composition & method & value [fraction of Hg atoms] \\
\hline
Al (Fm-3m): Fraction of Hg atoms on substitutional Al lattice sites (1 = all) in an Al single crystal implanted at 293 K to about 0.1 at.% Hg; the shortfall is attributed to Hg-vacancy complexes & experiment & 0.05 \\
Al (Fm-3m): Fraction of Hg atoms on substitutional Al lattice sites (1 = all) in an Al single crystal implanted at 77 K to about 1 at.% Hg; the shortfall is attributed to Hg-vacancy complexes & experiment & 0.8 \\